LuGeRh (Pnma) was studied experimentally, and its unit cell equals a = 6.74 Å, b = 4.22 Å, c = 7.49 Å, 17.7 Å³ per atom.
C13H8BNOS (P-1, 100 K) was studied experimentally, and its unit cell equals 12.9 Å³ per atom.
As measured, FeAg3(CN)6 (P-31m, powder) is found to have a unit cell of a = 7.01 Å, c = 7.22 Å.
As measured, CsTmS2 (R-3m) is found to have a unit cell of a = 4.02 Å, c = 23.94 Å.